Some typical values of the band gap are 0 eV for dinickel boride (Ni2B), 0 eV for MgNi3C, 0 eV for CeNi and 1.35 eV for Li2NiSn3S8.